KCu4S2Te
Band gap: 0 eV

Cs3Cu2I5
Band gap: 3.8 eV

CuInTe2
Band gap: 0.95 eV

Na3CuSnSe4
Band gap: 2.07 eV

CuIn3Se5
Band gap: 1.21 eV

K3Cu3Th2S7
Band gap: 2.49 eV

Rb1.54Cu0.77Ti7.23O16
Band gap: 2.35 eV

Cu0.2Ag0.8InTe2
Band gap: 0.93 eV

CuIn5Se8
Band gap: 1.32 eV

NbCu3Se4
Band gap: 2.14 eV